What is the energy gap of Sm₂Mn₃Sb₄S₁₂? It is 1.5 eV.

The conduction band of (K₃I)SmB₁₂(GaS₄)₃ lies around 2.35 eV above its valence band.

For SmMo₆Se₈, the energy gap is zero.

The energy gap of SmPt₃Si is 0 eV, as it is metallic.

For SmInO₃, E_g = 4.12 eV.

What is the energy gap of SmCo₉Si₄? It has none, as it is a metal.